Forbidden gap
- Bi1.5Sb0.5YO4Cl: 2.1 eV
- Al₂Y: 0 eV
- Y0.667Cu3Ti4O12: 1.8 eV
- YNi₅: 0 eV
- Y₃Pd: 0 eV
- YCo₉Si₄: 0 eV